Laboratory data

NaCl (Fm-3m, B1 rocksalt, 300 K) | measured | elastic constant C11 49.8 GPa
InP (F-43m) | measured | elastic constant C11 101 GPa
Er (P63/mmc, 295 K) | measured | elastic constant C11 84.1 GPa
NaBr (Fm-3m, 4.2 K) | measured | elastic constant C11 48 GPa
CrN (Fm-3m, film) | measured | elastic constant C11 540 GPa
Pd (Fm-3m, 300 K) | measured | elastic constant C11 227.1 GPa
KBr (Fm-3m, 3 K) | measured | elastic constant C11 40.9 GPa
Gd2SiO5 (P21/c) | measured | elastic constant C11 223 GPa
Nb (Im-3m, 300 K) | measured | elastic constant C11 246 GPa
Bi2Te3 (R-3m, 300 K) | measured | elastic constant C11 68.47 GPa
Sn (Fd-3m) | measured | elastic constant C11 69 GPa
LiF (Fm-3m, 300 K) | measured | elastic constant C11 106.8 GPa
Ir (Fm-3m, 300 K) | measured | elastic constant C11 580 GPa
Mo (Im-3m, body-centered cubic) | measured | elastic constant C11 465 GPa
Sb (R-3m, rhombohedral A7) | measured | elastic constant C11 99 GPa
Bi (R-3m, 290 K) | measured | elastic constant C11 63.39 GPa